With a band gap of about 1.0 eV, MnSb2S4 is a semiconductor.

Mn2AlB2 is a metal ($E_g$ = 0 eV).

Another example is Ba2Mn2Sb2O, with a band gap of approximately 0.59 eV.

The accepted value for the band gap of Cs2MnP2Se6 is 2.19 eV.

What is the band gap of KMnCuTe2? It is around 0.95 eV.

NiMn is a metallic conductor, and has no band gap.

Mn3B4 is a metal, with no band gap.

Cu2MnSnS4 ($E_g$ = 1.59 eV) is a semiconductor.

BiMnO3 has a 0.9 eV band gap.

With a band gap of approximately 1.1 eV, LaMnO3 is a semiconductor.